Bandgap
- La3Ni2B2N3: 0 eV
- cesium nickel chloride (CsNiCl3): 3.51 eV
- YNi4B: 0 eV
- bismuth nickelate (BiNiO3): 1.1 eV
- Al8Fe4Np: 0 eV
- neptunium: 0 eV
- Al2NpPd5: 0 eV
- NpNiSi2: 0 eV
- perchlorate of potash: 6.0 eV
- nickel tungsten oxide: 2.97 eV